For La2Rh3Ge5, the band gap is zero. The band gap of LaPd3 is 0 eV, as it is metallic. La2TiZnO6 is a wide-gap material whose band gap is around 3.9 eV. Lanthanum digermanide has no band gap: it is a metal. How wide is the band gap in La2O2SO4? It's 5.3 eV. Lanthanum tungsten nitride (LaWN3) is a semiconductor whose band gap is around 1.2 eV.